The bandgap of In4SnSe4 is about 1.6 eV.

For InRh2U2, the bandgap is zero.